Laboratory data

Experiments find that USi2 (P6/mmm) has a unit cell of a = 4.028 Å, c = 3.852 Å.